Mo (Im-3m): Pt content up to which the cubic lattice parameter of bcc Mo is reported unchanged (neither expansion nor contraction) when Pt is dissolved in it | experimental | value 12 at.% Pt
MnPt3 (Pm-3m, film, 100 nm): Pt content at which MnPt3 films turn from cubic to tetragonal as Zn replaces Pt (75 at.% Pt is undoped; cubic above this value, tetragonal below, both coexisting at it; films with 4-13 at.% Zn and 17-29 at.% Mn; Mn0.25Pt0.67Zn0.08 is tetragonal) | experimental | value 69 at.% Pt